Experimental results

By experiment, one obtains for C4H12Si (Pnma, 100 K) a unit cell of a = 13.13 Å, b = 8.2 Å, c = 6.33 Å.